| Crystal | Bandgap (eV) |
|---|---|
| Tl4SiS4 | 2.2 |
| InTl | 0 |
| Tl2SnHgSe4 | 1.26 |
| HgTlS2 | 1.28 |